{"formula": "TiO2 (I41/amd, 298.15 K)", "source": "measured", "standard entropy [J/(mol K)]": 49.89}
{"formula": "Fe2(SO4)3 (P21/c, powder, monoclinic, 298.15 K)", "source": "measured", "standard entropy [J/(mol K)]": 305.7}
{"formula": "FeHO2 (Pnma, powder, 298.15 K)", "source": "measured", "standard entropy [J/(mol K)]": 59.72}
{"formula": "SiO2 (C2/c, 298.15 K)", "source": "measured", "standard entropy [J/(mol K)]": 38.49}
{"formula": "Ag3AsS3 (R3c, 298 K)", "source": "measured", "standard entropy [J/(mol K)]": 283}
{"formula": "MnO2.16H0.32 (I4/m, 298.15 K)", "source": "measured", "standard entropy [J/(mol K)]": 62.71}
{"formula": "Be2SiO4 (R-3, 298.15 K)", "source": "measured", "standard entropy [J/(mol K)]": 63.4}
{"formula": "BeAl2O4 (Pnma, 298.15 K)", "source": "measured", "standard entropy [J/(mol K)]": 66.26}
{"formula": "AgBr (Fm-3m, 298.15 K)", "source": "measured", "standard entropy [J/(mol K)]": 107.1}
{"formula": "RbCl (Fm-3m, 298.15 K)", "source": "measured", "standard entropy [J/(mol K)]": 95.9}
{"formula": "ErCl3 (C2/m, 298.15 K)", "source": "measured", "standard entropy [J/(mol K)]": 175.1}
{"formula": "Ge3Bi2Te6 (R-3m, polycrystal, 298 K)", "source": "measured", "standard entropy [J/(mol K)]": 553.7}
{"formula": "FeSiO3 (Pbca, 298.15 K)", "source": "measured", "standard entropy [J/(mol K)]": 94.6}
{"formula": "Li12Si7 (Pnma, 298 K)", "source": "measured", "standard entropy [J/(mol K)]": 423.1}
{"formula": "KN3 (I4/mcm, 298 K)", "source": "measured", "standard entropy [J/(mol K)]": 100}
{"formula": "BaSeO4 (Pnma, 298.15 K)", "source": "measured", "standard entropy [J/(mol K)]": 161.1}
{"formula": "Na4UO5 (I4/m, polycrystal, 298.15 K)", "source": "measured", "standard entropy [J/(mol K)]": 247.5}
{"formula": "Pr (P63/mmc, 298.15 K)", "source": "measured", "standard entropy [J/(mol K)]": 73.2}
{"formula": "Cu2S (P21/c, 298.15 K)", "source": "measured", "standard entropy [J/(mol K)]": 116.2}
{"formula": "FeCr2O4 (Fd-3m, 298.15 K)", "source": "measured", "standard entropy [J/(mol K)]": 152.2}
{"formula": "ZnF2 (P42/mnm, 298.15 K)", "source": "measured", "standard entropy [J/(mol K)]": 73.71}
{"formula": "Zn4Si2H4O10 (Imm2, powder, 298.15 K)", "source": "measured", "standard entropy [J/(mol K)]": 369.6}
{"formula": "Be3N2 (Ia-3, 298.15 K)", "source": "measured", "standard entropy [J/(mol K)]": 34.19}
{"formula": "ZrN (Fm-3m, 298 K)", "source": "measured", "standard entropy [J/(mol K)]": 38.9}
{"formula": "Cs3Na(MoO4)2 (P-3m1, powder, glaserite type, 298 K)", "source": "measured", "standard entropy [J/(mol K)]": 467.2}
{"formula": "CdBr2 (R-3m, 298.15 K)", "source": "measured", "standard entropy [J/(mol K)]": 137.2}
{"formula": "Bi8Se9 (R-3m, powder, 298 K)", "source": "measured", "standard entropy [J/(mol K)]": 880.3}
{"formula": "AgCl (Fm-3m, 298.15 K)", "source": "measured", "standard entropy [J/(mol K)]": 96.3}
{"formula": "Mg14Si5O24 (Pbam, 298.15 K)", "source": "measured", "standard entropy [J/(mol K)]": 544.4}
{"formula": "Cu2O (Pn-3m, 298.15 K)", "source": "measured", "standard entropy [J/(mol K)]": 93.09}
{"formula": "BiSBr (Pnma, 298 K)", "source": "measured", "standard entropy [J/(mol K)]": 133.9}
{"formula": "Sb2O3 (Pccn, 298.15 K)", "source": "measured", "standard entropy [J/(mol K)]": 123}